$E_g$(PbIn6Te10) = 1.08 eV. Take the gap of AuTeI to be about 0.9 eV. Chromium silicon tritelluride (CrSiTe3)'s gap is around 0.4 eV. Pd1.25Te2 has no gap: it is a metal.